Be3Al2Si6O18 is an insulator. Its band gap is 8.9 eV.

What is the band gap of LaSi? It has none, as it is a metal.